When BeAlSiO5H (P21/c, at 589 nm, middle principal value) is measured, the refractive index is 1.7.